Bandgap
- barium aluminum sulfide (BaAl2S4): 4.1 eV
- SrY2S4: 3.1 eV
- ytterbium(III) sulfide (Yb2S3): 2.38 eV
- MoWS4: 1.4 eV
- antimony trisulfide: 1.7 eV
- Cu2CdGeS2.4Se1.6: 1.75 eV